For Zr0.2Ti0.8S3, the forbidden gap is 1.19 eV.

Ti2AlC is a metal, with no forbidden gap.